Experiment gives Zn0.98Co0.02Ga2S4 (I-4, 298 K) a unit cell of c = 10.43 Å. Experiment gives Na2IrO3 (C2/m) a unit cell of a = 5.43 Å, b = 9.4 Å, c = 5.61 Å. Experiments find that BaSiPd (P213, powder) has a unit cell of a = 6.666 Å. Experiments find that TlBiTe2 (R-3m) has a unit cell of a = 4.527 Å. Experiments find that FeSn (P6/mmm, powder) has a unit cell of a = 5.296 Å, c = 4.448 Å. Experiments find that Na2Y2B2TeO10 (P21/c, 293 K) has a unit cell of 12.00 Å³ per atom. Experiments find that ErCd2Cu (Cmcm) has a unit cell of a = 7.097 Å, b = 10.659 Å, c = 4.471 Å, 21.14 Å³ per atom. Experiments find that Mn2B0.988 (Fddd) has a unit cell of a = 4.208 Å. Experiment gives GdClO (P4/nmm, powder, 295 K) a unit cell of a = 3.95 Å, c = 6.668 Å. Experiments find that Hg0.95Ba2CuO4.007 (P4/mmm, 150 K) has a unit cell of a = 3.885 Å, c = 9.505 Å. Experiments find that Cs4Ni3F10 (Cmce, 293 K) has a unit cell of a = 6.158 Å, b = 14.514 Å, c = 13.736 Å, 18.05 Å³ per atom. Experiment gives NiSi2P3 (Imm2) a unit cell of a = 3.505 Å, b = 11.071 Å, c = 5.307 Å.